Nb5Si3 is a metallic conductor, and has no bandgap. Nb3Sb has no bandgap: it is a metal. CoNb3S6 has no bandgap: it is a metal. LiNbO3 (E_g = 4.0 eV) is a wide-gap material. Lu3NbO7 is a wide-gap material whose bandgap is 3.8 eV. For Pb3Nb4O13, the bandgap is 2.95 eV. PtNb is metallic, so its bandgap is 0 eV. Os2Nb has a bandgap of 0 eV. It is a metal. For Nb0.6Ir0.4, the bandgap is zero. The bandgap of Nb2Pt is 0 eV, as it is metallic.